ZrRhSi is metallic, so its band gap is 0 eV. What is the band gap of Zr3Ir? It has none, as it is a metal. Consider Zr3N4 (I-43d), which has a band gap of around 1.6 eV. Consider ZrGeTe4, which has a band gap of about 0.5 eV. What is the band gap of RhZr2? It has none, as it is a metal. NiZr has no band gap: it is a metal.